Table 4. Band-gap energy of some solids
Material	$E_g$ (eV)
AgTlTe2	0.6
Tl2GeSe3	1.7
TlTaS3	0.78
dithallium tritelluride (Tl2Te3)	0.7
TlPb2Br3I2	2.53
CsTl0.84Cl3	2.5
TlSn2I5	2.14
thallium lead triiodide	2.3
Tl4PbI6	2.35
Tl2TeBr6	2.06